Table 4. Forbidden gap of some solids
Material	E_g (eV)
cobalt disulfide	0
cobalt orthogermanate (Co2GeO4)	3.16
NdCoAsO	0
dicobalt trioxide	1.8
CeCoSi3	0
LuGa5Co	0
Co(SiP)3	1.46
Co2Ge3Te3	0.77
PtCoO2	0
UCoGa	0